Experimental results

[lab-measured] CdS (P63mc): Approximate Mn fraction x at which the band gap of Cd1-xMnxS single crystals is lowest: the gap first falls as Mn replaces Cd, passes through this minimum, then rises linearly with x for x of 0.1 and above (crystals up to x = 0.4): value = 0.03 Mn fraction x